Measured properties

CaMg(CO3)2 (R-3) by measurement -> elastic constant C14 -20 GPa
MgCO3 (R-3c) by measurement -> elastic constant C14 -20 GPa
GeO2 (P3121) by measurement -> elastic constant C14 2 GPa
Al2O3 (R-3c) by measurement -> elastic constant C14 22 GPa